composition, source, bulk modulus [GPa]
SrBrF (P4/nmm), measured, 51
"KNaNb2O6 (Amm2, 98% dense)", measured, 120.3
"EuTiO3 (I4/mcm, powder, 295 K)", measured, 190.3
"Nb0.75Mo0.25 (Im-3m, 298 K)", measured, 188.8
"FeAl2O4 (Fd-3m, normal spinel)", measured, 193.9
"UO2 (Fm-3m, 298 K)", measured, 212.7
"Be22Re (Fd-3m, powder, cubic ZrZn22 type, 300 K)", measured, 155
"ZnGa2Se4 (I-42m, powder, defect stannite, 300 K)", measured, 47
Mg0.99Fe0.01CO3 (R-3c), measured, 113
"Ca5Si6O25H16 (Cc, 14 A tobermorite, monoclinic)", measured, 47
"Np (Pnma, polycrystal, 298 K)", measured, 119
"CaCO3 (Pnma, powder, aragonite, 298 K)", measured, 65.4
"Tb2O3 (C2/m, powder)", measured, 133
"CaTi4(CuO4)3 (Im-3, powder)", measured, 212
"CsAlSiO4 (Pna21, powder, 293 K)", measured, 42
"CeN (Fm-3m, powder)", measured, 135.2